LaNi5 (P6/mmm, 0 K) | measured | Young's modulus 162.8 GPa
Ho2O3 (Ia-3, powder) | measured | Young's modulus 175 GPa
Ni (Fm-3m, film) | measured | Young's modulus 209 GPa
TiB2 (P6/mmm, polycrystal, 293 K) | measured | Young's modulus 565 GPa
NbN (Fm-3m) | measured | Young's modulus 387 GPa
Lu2Si2O7 (C2/m, ceramic, beta (type C), 300 K) | measured | Young's modulus 198 GPa
C (Fd-3m, doped, diamond) | measured | Young's modulus 1137 GPa
ScAl3 (Pm-3m, 295 K) | measured | Young's modulus 166 GPa
Mg (P63/mmc) | measured | Young's modulus 44.6 GPa
Zr0.942Y0.058O1.971 (P42/nmc, 99.7% dense) | measured | Young's modulus 213 GPa
ZnTiNi2Sb2 (F-43m) | measured | Young's modulus 121 GPa
CdSe (P63mc, polycrystal, 295 K) | measured | Young's modulus 42.17 GPa
Np (Pnma, polycrystal, 298 K) | measured | Young's modulus 200 GPa
Ti (P63/mmc, 298 K) | measured | Young's modulus 116.9 GPa
CaGa6Te10 (R32, polycrystal, 96% dense, 295 K) | measured | Young's modulus 34.6 GPa
Ti0.048Mo0.946C0.006 (Im-3m, 295 K) | measured | Young's modulus 312.1 GPa
TiB2 (P6/mmm, polycrystal, 98.9% dense) | measured | Young's modulus 548 GPa
Cu6Sn5 (C2/c) | measured | Young's modulus 112.3 GPa
Ge0.98Ga0.02Te (R3m) | measured | Young's modulus 57.5 GPa
HfTaC2 (Fm-3m) | measured | Young's modulus 559.3 GPa
Ti0.35V0.65C (Fm-3m) | measured | Young's modulus 460 GPa
HoPO4 (I41/amd, polycrystal, 98% dense) | measured | Young's modulus 170 GPa
CrN0.97 (Fm-3m) | measured | Young's modulus 324 GPa
Cu6Sn5 (C2/c) | measured | Young's modulus 130 GPa
Ti3SiC2 (P63/mmc, 300 K) | measured | Young's modulus 343 GPa
SrHfO3 (Pnma, polycrystal) | measured | Young's modulus 219.8 GPa
Ti0.71W0.29C (Fm-3m) | measured | Young's modulus 518 GPa
AuSn2 (Pbca) | measured | Young's modulus 103 GPa
NbCr2 (Fd-3m) | measured | Young's modulus 214.8 GPa
SiO2 (P42/mnm) | measured | Young's modulus 531 GPa
Ni3Al (Pm-3m, ceramic, cubic L12, 300 K) | measured | Young's modulus 203.1 GPa
ReB2 (P63/mmc, polycrystal, 300 K) | measured | Young's modulus 642 GPa